Ba₂ZnCu₂(SeO)₂
Bandgap: 2.22 eV

Cu₃TaSe₄
Bandgap: 2.35 eV

Cu2CdGeS2.4Se1.6
Bandgap: 1.75 eV

Cu₃HoS₃
Bandgap: 1.65 eV